The band gap in K2Ag2SnS4 amounts to 2.66 eV. The conduction band of Ag2ZnSiS4 lies 3.28 eV above its valence band. NaSn0.5Mn0.5S2 has a band gap of 0.7 eV. GeS0.79Se0.21 has a 1.49 eV band gap. KSbS2 is a semiconductor with a band gap of approximately 1.67 eV. The band gap of HfS1.2Se0.8 is 1.66 eV. Li2CdGeS4 is known to have a band gap of approximately 3.15 eV. The accepted value for the band gap of KSnAsS5 is around 2.11 eV. Na2In2SiS6 is a wide-gap material with a band gap of 3.27 eV. Cu2PbSiS4 is characterized by a band gap of approximately 1.69 eV.